The valence and conduction bands of BaTeH₂(OF₂)₂ are separated by 5.9 eV. Europium dihydride (EuH₂) has a bandgap of 1.85 eV. For magnesium cobalt hydride (Mg₂CoH₅), the bandgap is 2.0 eV. The conduction band of Cs4HgSe4HO0.5 lies around 1.7 eV above its valence band. Yttrium trihydride (YH₃) is a semiconductor whose bandgap is approximately 2.45 eV. Naphthalene (C₁₀H₈) is characterized by a bandgap of 5.0 eV.